| Material | Band-gap energy (eV) |
|---|---|
| AgGaGe2Se6 | 2.15 |
| GaV4Se8 | 0.17 |